PdTe
Bandgap: 0 eV

K₂PdBr₄
Bandgap: 1.82 eV